Experimental results

Experiment gives EuFe4As12 (Im-3, powder, filled skutterudite, 2 K) a saturation moment per atom of 0.26 μB.
Experiments find that EuC2 (C2/c, ceramic, 2.5 K) has a saturation moment per atom of 2.2 μB.
Experiment gives Cr4PtGa17 (R3m, rhombohedral half-Heusler-type with breathing pyrochlore Cr lattice, 2 K) a saturation moment per atom of 0.043 μB.
Experiments find that NiCoMnGa (F-43m, 5 K) has a saturation moment per atom of 1.1 μB.